Gap
- lanthanum tristannide: 0 eV
- LaSi5: 0 eV
- LaSeF (P4/nmm): 2.2 eV
- La4Ti3O12: 3.9 eV